Experimental results

La3HfSb5 (P63/mcm, calorimetric) by measurement -> Debye temperature 232 K
K(FeAs)2 (I4/mmm, calorimetric) by measurement -> Debye temperature 224 K
Cu2ZnSnS4 (I-4, polycrystal, calorimetric) by measurement -> Debye temperature 294 K
CoSi (P213, elastic) by measurement -> Debye temperature 625 K
TaPbSe2 (P-6m2, from the low-temperature heat capacity, on a single crystal) by measurement -> Debye temperature 161 K
LuAl2Pd5 (I4/mmm, calorimetric) by measurement -> Debye temperature 310 K
V3AsN (Cmcm, polycrystal, calorimetric) by measurement -> Debye temperature 364 K
CsBi2 (Fd-3m, calorimetric) by measurement -> Debye temperature 123 K
SrGd2Al2O7 (I4/mmm, 95.5% dense, elastic) by measurement -> Debye temperature 590 K
LaV2Al20 (Fd-3m, powder, CeCr2Al20-type cubic, calorimetric) by measurement -> Debye temperature 430 K
K2Cr3As3 (P-6m2, ceramic, hexagonal quasi-one-dimensional, calorimetric) by measurement -> Debye temperature 218 K
LaRhSn (P-62m, hexagonal ZrNiAl-type, calorimetric) by measurement -> Debye temperature 241 K
TiAlNi2 (Fm-3m, calorimetric) by measurement -> Debye temperature 411 K
BaCo2As2 (I4/mmm, tetragonal ThCr2Si2-type, calorimetric) by measurement -> Debye temperature 312 K
Lu (P63/mmc, from ultrasonic elastic constants) by measurement -> Debye temperature 184 K
TaIr2B2 (Cc, polycrystal, calorimetric) by measurement -> Debye temperature 230 K